The bandgap of GaLa3 is 0 eV, as it is metallic.

The bandgap of La3Ir3O11 is 0.06 eV.

La3Ir4Sn13 has no bandgap: it is a metal.

What is the bandgap of LaTmS3? It is 1.6 eV.

La4Se3O4 is a semiconductor with a bandgap of around 1.89 eV.

For BaLa2ZnO5, the bandgap is 4.7 eV.